Reported measurements

ScS (Fm-3m, 300 K) | experimental | resistivity 20 μΩ cm
CeCuAl3 (I4mm, tetragonal BaNiSn3 type, along c, 295 K) | experimental | resistivity 37 μΩ cm
Ni3Se4 (C2/m, polycrystal, 300 K) | experimental | resistivity 100 μΩ cm
InNi3 (P63/mmc, film, 20 nm, in the basal plane, 300 K) | experimental | resistivity 142 μΩ cm